composition, source, highest magnon energy [meV]
"Mn(BiTe2)2 (R-3m, roughly, at 7.8 K, by inelastic neutron scattering, on a powder)", experimental, 3.5
"Ba2NiTeO6 (R-3m, roughly, at 2 K, by inelastic neutron scattering, on a polycrystal)", experimental, 10